lithium metavanadate (LiVO₃)
Forbidden gap: 3.1 eV

V₃As
Forbidden gap: 0 eV